Laboratory data

When Al2(FeSi)3 (P-1, polycrystal, 5.2e+19 carriers per cm³, Hall, 295 K) is measured, the hole mobility is 60 cm²/(V s).
Researchers measured ZnS (F-43m, film, 6e+18 carriers per cm³, Hall, 295 K) and found that its hole mobility is 40 cm²/(V s).
Researchers measured Sn9GeTe10 (Fm-3m, 1.1e+20 carriers per cm³, Hall, 300 K) and found that its hole mobility is 370 cm²/(V s).
Researchers measured MgCuP (Pnma, polycrystal, 2.4e+20 carriers per cm³, Hall, 298 K) and found that its hole mobility is 29 cm²/(V s).
When CrSi2 (P6222, polycrystal, 94% dense, 7.2e+20 carriers per cm³, Hall, 300 K) is measured, the hole mobility is 9.6 cm²/(V s).
Researchers measured SnS (Pnma, polycrystal, 9e+14 carriers per cm³, Hall, 295 K) and found that its hole mobility is 7.32 cm²/(V s).
Researchers measured RhSb3 (Im-3, 2.5e+18 carriers per cm³, Hall, 295 K) and found that its hole mobility is 8000 cm²/(V s).
Researchers measured SnS0.8Se0.2 (Pnma, 5e+16 carriers per cm³, Hall, 295 K) and found that its hole mobility is 0.523 cm²/(V s).
When CuGaTe2 (I-42d, 1e+18 carriers per cm³, 300 K) is measured, the hole mobility is 112 cm²/(V s).
Researchers measured SnSb4Te7 (P-3m1, polycrystal, 97% dense, 9.6e+20 carriers per cm³, Hall, 295 K) and found that its hole mobility is 17 cm²/(V s).
Researchers measured Bi0.5Sb1.5Te3 (R-3m, 1.3e+19 carriers per cm³, Hall, 295 K) and found that its hole mobility is 423 cm²/(V s).
Researchers measured LiZnP (F-43m, Hall, 295 K) and found that its hole mobility is 25 cm²/(V s).
When CoSb3 (Im-3, 99.9% dense, 1e+19 carriers per cm³, Hall, 295 K) is measured, the hole mobility is 1432 cm²/(V s).
Researchers measured CuBiSeO (P4/nmm, 5.1e+18 carriers per cm³, Hall, 295 K) and found that its hole mobility is 2.4 cm²/(V s).
When CuI (F-43m, 4.1e+16 carriers per cm³, Hall, 295 K) is measured, the hole mobility is 12.81 cm²/(V s).
Researchers measured CuBr (F-43m, film, 75 nm, 5.5e+17 carriers per cm³, Hall, 295 K) and found that its hole mobility is 3 cm²/(V s).
Researchers measured Ga2Ru (Fddd, polycrystal, 95% dense, 1.1e+18 carriers per cm³, Hall, 300 K) and found that its hole mobility is 129 cm²/(V s).
When Ca(ZnSb)2 (P-3m1, 4.4e+19 carriers per cm³, Hall, 300 K) is measured, the hole mobility is 135 cm²/(V s).
Researchers measured LaCuOTe (P4/nmm, polycrystal, Hall, 295 K) and found that its hole mobility is 80 cm²/(V s).
Researchers measured WSe2 (P63/mmc, 4.3e+16 carriers per cm³, in the basal plane, Hall, 295 K) and found that its hole mobility is 178 cm²/(V s).
When ZnCu2SnSe4 (I-4, 8.7e+16 carriers per cm³, Hall, 295 K) is measured, the hole mobility is 89 cm²/(V s).
When GaP (F-43m, 300 K) is measured, the hole mobility is 150 cm²/(V s).
When InAs (F-43m, 300 K) is measured, the hole mobility is 500 cm²/(V s).
When BaCuSeF (P4/nmm, film, 1e+18 carriers per cm³, 295 K) is measured, the hole mobility is 1.5 cm²/(V s).
Researchers measured Eu2ZnSb2 (P63/mmc, polycrystal, Hall, 295 K) and found that its hole mobility is 65 cm²/(V s).
Researchers measured ZnS (F-43m, film, Hall, 295 K) and found that its hole mobility is 70 cm²/(V s).